Reported measurements

C6H4O4NSCl (P21/c, 120 K) by measurement -> unit cell 12.40 Å³ per atom
Nd2WO6 (C2/c) by measurement -> unit cell 13.86 Å³ per atom